[lab-measured] CsCdCl3 (P63/mmc): melting point = 826 K